For LaAl3Au, the gap is zero. TaAl3 has no gap: it is a metal. Zr2Al is metallic, so its gap is 0 eV. What is the gap of MoAl3? It has none, as it is a metal.